KB3P2S10 is characterized by a band gap of 3.49 eV. Re2B has a band gap of 0 eV. It is a metal. What is the band gap of B12Sc? It has none, as it is a metal. The conduction band of InBO3 lies around 5.3 eV above its valence band. The band gap of ZrB is 0 eV, as it is metallic. How wide is the band gap in B12As2? It's approximately 3.47 eV.